Measured properties

According to lab measurements, Yb3Se4 (Pnma) has a unit cell of a = 13.28 Å, b = 3.99 Å, c = 13.55 Å, 25.64 Å³ per atom.

In the laboratory, H6C6NClO2 (P21/c, 298 K) shows a unit cell of 11.17 Å³ per atom.

According to lab measurements, GeSb6Te10 (R-3m, powder) has a unit cell of a = 4.261 Å, c = 102.12 Å.

In the laboratory, EuNi2Sb2 (P4/nmm, 295 K) shows a unit cell of a = 4.489 Å, c = 10.163 Å.

According to lab measurements, NaLi3(H2N)4 (I-4) has a unit cell of a = 5.072 Å, c = 11.478 Å.

According to lab measurements, K3NaS2O8 (P-3m1) has a unit cell of a = 5.65 Å, c = 7.29 Å, 14.40 Å³ per atom.

According to lab measurements, ZnH8C8N4Cl2 (Ccce, 200 K) has a unit cell of a = 10.163 Å, b = 10.604 Å, c = 10.186 Å, 11.93 Å³ per atom.

In the laboratory, CsMg2P3O10 (Pbcn, 293 K) shows a unit cell of a = 7.881 Å, b = 8.699 Å, c = 13.738 Å, 14.72 Å³ per atom.

In the laboratory, Ag2ZnMnF7 (Imma) shows a unit cell of b = 10.503 Å.

In the laboratory, CsPrS2 (P63/mmc) shows a unit cell of c = 16.02 Å.

According to lab measurements, SrTmCuS3 (Cmcm, KZrCuS3 type, orthorhombic, Cmcm setting, 300 K) has a unit cell of a = 3.916 Å, b = 12.952 Å, c = 10.064 Å.

In the laboratory, Bi10Fe6Ti3O30 (Aea2, ceramic, Aurivillius, m = 9, orthorhombic B2cb) shows a unit cell of c = 83.9 Å.

In the laboratory, CrH (Fm-3m, powder, 8 K) shows a unit cell of a = 3.854 Å.

In the laboratory, Zr2Co0.889Ni0.111 (I4/mcm, 303 K) shows a unit cell of a = 6.375 Å, c = 5.475 Å.

According to lab measurements, Na2FeO4 (Cmcm, powder) has a unit cell of a = 5.675 Å, b = 9.349 Å, c = 7.16 Å.

According to lab measurements, FePH4N2O4 (Pccn, 293 K) has a unit cell of a = 6.311 Å, b = 7.668 Å, c = 8.649 Å, 8.72 Å³ per atom.

In the laboratory, K3YF6 (P21/c) shows a unit cell of a = 6.338 Å, b = 6.543 Å.

According to lab measurements, ZnPSe3 (R-3, powder, 295 K) has a unit cell of a = 6.287 Å, c = 19.934 Å.

According to lab measurements, Tb9Sb5O5 (P4/n, 296 K) has a unit cell of a = 9.862 Å, c = 8.838 Å, 22.62 Å³ per atom.

In the laboratory, Li2GeMo3O8 (P63mc, 293 K) shows a unit cell of a = 5.727 Å, c = 9.984 Å, 10.13 Å³ per atom.

According to lab measurements, CaNi2As2 (I4/mmm, collapsed-tetragonal ThCr2Si2-type, 300 K) has a unit cell of a = 4.055 Å, c = 9.921 Å.

In the laboratory, Ti5.061Ge2.477Al0.462 (P63/mcm) shows a unit cell of a = 7.564 Å, c = 5.23 Å.

According to lab measurements, MgPd2Sb (Fm-3m, powder, full Heusler (MnCu2Al type), 300 K) has a unit cell of a = 6.452 Å.

In the laboratory, Mo5P2H22C4N4O23 (C2/c, 298 K) shows a unit cell of 10.14 Å³ per atom.